KHgSb
Bandgap: 0.2 eV

Ce3Sb4Au3
Bandgap: 0.07 eV

Nd4InSbS9
Bandgap: 2.12 eV

IrAsSb
Bandgap: 0.4 eV

Li3Sb (hexagonal)
Bandgap: 1.0 eV

Pb3Sb8S15
Bandgap: 1.6 eV